Bismuth oxyfluoride has a band gap of about 3.6 eV. The band gap of Bi2Pd(SeO3)4 is around 2.06 eV.